Eg(CuTeBr) = 1.4 eV.

The band gap in Cs₂TeBr₄I₂ amounts to 1.73 eV.

AuIn₅Te₈ is a semiconductor whose band gap is around 0.77 eV.

Ge₃Bi₂Te₆ is a narrow-gap material. Its band gap is approximately 0.24 eV.

The accepted value for the band gap of RhTeCl is 0.7 eV.

The conduction band of Hg0.8Cd0.2Te lies 0.17 eV above its valence band.